Forbidden gap
- CrSb2: 0.16 eV
- SbSeI: 1.7 eV
- KSbS2: 1.67 eV
- Cd(SbO3)2: 3.48 eV
- BaGa2Sb2: 0.35 eV
- Sr3SbN: 1.15 eV